Going from Mn₄Si₇ to Tl₄SiS₄, the bandgap rises from 0.6 eV to 2.2 eV.

With a bandgap of 2.36 eV, EuCu₂SiS₄ is a semiconductor.

SiB₃ is characterized by a bandgap of approximately 2.0 eV.